Experimental results

ZrSiO4 (I41/amd): Slope of the longer Zr-O bond length (nearly parallel to c) with hydrostatic pressure, linear fit over 0-48 kbar at room temperature (negative: the bond shortens from 2.268 Å; uncertainty 0.00004 Å/kbar) by measurement -> value -0.00016 Å/kbar